The accepted value for the bandgap of TiS3 is about 1.07 eV.

For CuFeS2, $E_g$ = 0.53 eV.